Table 6. Forbidden gap of some solids
Material	$E_g$ (eV)
Co0.6Zn0.4Fe2O4	1.32
Fe₂O₃	2.2